Values from experiment

- Sr9Ni7O21 (R-3c, powder, trigonal, face-sharing chains, hexagonal setting, 300 K): unit cell (experimental) a = 9.45 Å, c = 36 Å
- NdS (Fm-3m): unit cell (experimental) a = 5.71 Å, 23.3 Å³ per atom
- SmCuP2 (I4/mmm): unit cell (experimental) a = 3.84 Å, c = 19.43 Å, 17.9 Å³ per atom
- Ca3HfSi2O9 (P21/c): unit cell (experimental) 13.0 Å³ per atom
- Fe2N0.721C0.159 (P-31m, 295 K): unit cell (experimental) a = 4.77 Å, c = 4.41 Å
- BaNaSbSe3 (P21/c, 296 K): unit cell (experimental) 30.2 Å³ per atom
- Ga1.8Fe0.2O3 (C2/m, monoclinic beta): unit cell (experimental) b = 3.06 Å
- Na5Gd(WO4)4 (I41/a, powder, 300 K): unit cell (experimental) a = 11.49 Å, c = 11.39 Å
- CsTi2SiH3O8 (Cccm): unit cell (experimental) a = 15.6 Å, b = 15.6 Å, c = 11.88 Å, 12.1 Å³ per atom
- MnV6H20C4N4O18 (P-1, 293 K): unit cell (experimental) 10.0 Å³ per atom
- NbCl4 (C2/m): unit cell (experimental) 24.6 Å³ per atom
- ZnHg(SeCN)4 (I-4, 293 K): unit cell (experimental) a = 11.27 Å, c = 4.7 Å
- AgSnSe2 (Fm-3m): unit cell (experimental) a = 5.69 Å
- CuH8C6O8 (P21/c, 296 K): unit cell (experimental) 9.4 Å³ per atom
- Sr3CoIrO6 (R-3c, powder): unit cell (experimental) a = 9.62 Å, c = 11.15 Å
- PrSn3 (Pm-3m): unit cell (experimental) a = 4.72 Å
- Nd2O3 (P-3m1, ceramic, trigonal A-type, 2 K): unit cell (experimental) a = 3.83 Å, c = 6 Å
- PrAsO4 (I41/a): unit cell (experimental) a = 5.13 Å
- Mn3Cu0.85Ge0.15N0.90 (Pm-3m, 295 K): unit cell (experimental) a = 3.9 Å
- Tl2Pt3 (P63/mmc): unit cell (experimental) a = 5.64 Å, c = 13.85 Å, 19.1 Å³ per atom
- MnH11C3SNO7 (P21/c, 295 K): unit cell (experimental) 10.0 Å³ per atom
- KCdAu3C6N6 (P312, 300 K): unit cell (experimental) a = 6.86 Å, c = 8.21 Å, 19.7 Å³ per atom
- Nd1.8La0.2Zr2O7 (Fd-3m, pyrochlore, 300 K): unit cell (experimental) a = 10.69 Å
- MnSeO4 (Pnma, powder): unit cell (experimental) b = 7.03 Å